Values from experiment

Experiment gives K5SnBi3 (P21/c) a unit cell of 40.47 Å³ per atom.
Experiments find that CoFe2Se4 (C2/m) has a unit cell of b = 3.53 Å.